Table 9. Band-gap energy of some solids
Material	E_g (eV)
CaZn2N2	1.9
KCa2Nb3O10	3.5
Ca3AlSb3	0.65
CaMnO3	1.55
CaAs3	0.17
Ca(ZnSb)2	0.26
Ca2Os2O7	0.24
CaSnO3	4.4
Ca2FeClO3	2.19
Cd4SiSe6	1.95